Laboratory data

As measured, HgSe (F-43m, 300 K) is found to have an elastic constant C44 of 22 GPa.
ZnS (P63mc) was studied experimentally, and its elastic constant C44 equals 29 GPa.